With a bandgap of about 2.2 eV, Al0.66In1.34Se3 is a semiconductor.

Zr2SeC has a bandgap of 0 eV. It is a metal.

E_g(thallium monoselenide (TlSe)) = 0.74 eV.

RbNi2Se2 is metallic, so its bandgap is 0 eV.

The bandgap of mercury gallium selenide (HgGa2Se4) is about 1.95 eV.

Another example is Rb2CdP2Se6, with a bandgap of 2.58 eV.

Hg3Se2Cl2 exhibits a bandgap of 3.2 eV.

The conduction band of Hf3SeS5 lies approximately 1.73 eV above its valence band.

The conduction band of Cs2Ga2Se5 lies about 2.08 eV above its valence band.

The conduction band of bismuth triselenide lies 0.27 eV above its valence band.